Laboratory data

Al0.175Ti0.275V0.275Nb0.275H0.81 (Im-3m, bcc hydride) by measurement -> unit cell a = 3.28 Å
Ta0.9014W0.0986 (Im-3m) by measurement -> unit cell a = 3.29 Å
C6O2NBrF4 (Pna21, 93 K) by measurement -> unit cell a = 5.67 Å, b = 10.95 Å, c = 12.27 Å, 13.6 Å³ per atom
CaGe0.4Si0.6O3 (P-1) by measurement -> unit cell c = 7.98 Å
Li2PbF6 (P-31m, powder, 293 K) by measurement -> unit cell c = 4.66 Å
Co0.1Mn0.9B (Pnma) by measurement -> unit cell a = 5.55 Å, b = 2.98 Å, c = 4.14 Å
La3Al11 (Immm) by measurement -> unit cell b = 10.13 Å
HC3SI2N (P21/c, 295 K) by measurement -> unit cell 22.1 Å³ per atom
Zn2BHO4 (P21, 293 K) by measurement -> unit cell a = 5.73 Å, b = 4.95 Å, c = 6.88 Å
Mn2VGa (Fm-3m, polycrystal, 295 K) by measurement -> unit cell a = 5.89 Å
PbSeO3 (P21/m) by measurement -> unit cell 15.9 Å³ per atom
SrCa2Pd3As3 (Pnma, 295 K) by measurement -> unit cell a = 7.23 Å, b = 8.78 Å, c = 16.65 Å
SrFe2S2O (Pmmn, powder, 10 K) by measurement -> unit cell b = 9.38 Å
K3Nb3B2O12 (P31m) by measurement -> unit cell a = 8.75 Å, c = 3.97 Å, 13.2 Å³ per atom
CdBiS2Cl (Pnma, 293.15 K) by measurement -> unit cell a = 9.54 Å
C7H10NO5P (P-1, 100 K) by measurement -> unit cell 9.2 Å³ per atom
Na3GdBr6 (P21/c) by measurement -> unit cell b = 7.74 Å
Ce3CoGe2 (Pnma) by measurement -> unit cell b = 4.3 Å
KInS2 (C2/c) by measurement -> unit cell 27.9 Å³ per atom
TbMn2O5 (Pbam, orthorhombic Pbam, 300 K) by measurement -> unit cell c = 5.69 Å
Ca3Mn1.5Ru0.5O7 (Cmc21, orthorhombic n=2 Ruddlesden-Popper, Bb21m, Bb21m setting, 10 K) by measurement -> unit cell a = 5.33 Å, b = 5.34 Å
BaFe18O27 (P63/mmc) by measurement -> unit cell a = 5.88 Å, c = 32.84 Å, 10.7 Å³ per atom
Cs2Pd(ICl2)2 (I4/mmm) by measurement -> unit cell a = 8.15 Å, c = 8.99 Å
SnSb2Te4 (R-3m, powder, hexagonal setting, 300 K) by measurement -> unit cell a = 4.3 Å
Er5(SiSb)2 (Cmce) by measurement -> unit cell a = 14.86 Å, b = 7.8 Å, c = 7.83 Å
C2H5N11O2 (P-1, 153 K) by measurement -> unit cell a = 7.11 Å, b = 7.3 Å, c = 8.78 Å
CdH14C10N4 (P3221, 300 K) by measurement -> unit cell a = 8.73 Å, c = 13.62 Å, 10.3 Å³ per atom
MnSnRu2 (Fm-3m, powder) by measurement -> unit cell a = 6.22 Å
ScS (Fm-3m, powder) by measurement -> unit cell a = 5.19 Å
Ga4Fe3 (C2/m) by measurement -> unit cell a = 10.1 Å, b = 7.67 Å, c = 7.87 Å
PuNi2 (Fd-3m) by measurement -> unit cell a = 7.14 Å
K2Ni2TeO6 (P63/mcm, powder) by measurement -> unit cell a = 5.26 Å, c = 12.42 Å